Band gap
- Cs2SnI5.28Br0.72: 1.29 eV
- NaSn0.5Fe0.5S2: 1.5 eV
- Pb0.83Sn0.17Se: 0.11 eV
- CsSn₂Br₅: 3.3 eV
- LaRhSn: 0 eV
- calcium tin oxide (CaSnO₃): 4.4 eV
- TlGaSnSe₄: 1.95 eV
- lanthanum stannate: 4.5 eV
- SrSn₄: 0 eV
- CsSnCl2.7Br0.3: 2.71 eV